[experimental] Mn (I-43m, powder, 295 K): Solubility limit of Ga in alpha-Mn at room temperature: the greatest Ga content of the primary solid solution, from an X-ray study of the Mn-Ga phase diagram: value = 1.95 at.% Ga